Reported measurements

- TmAuSn (F-43m): unit cell (measured) a = 6.599 Å
- Sb (P63/mmc): unit cell (measured) a = 3.33 Å, c = 5.23 Å, 25.11 Å³ per atom
- Pb2SO4F2 (C2/c): unit cell (measured) 14.53 Å³ per atom
- Li4NiTeO6 (C2/m): unit cell (measured) a = 5.158 Å, b = 8.881 Å, c = 5.137 Å
- Gd0.99Nd0.01ScO3 (Pnma): unit cell (measured) c = 5.484 Å
- Bi0.2Sb1.8Te3 (R-3m): unit cell (measured) c = 30.39 Å
- KBH5C6N3 (P-1, 100 K): unit cell (measured) 13.75 Å³ per atom
- Cu6Sn5 (C2/c): unit cell (measured) 17.78 Å³ per atom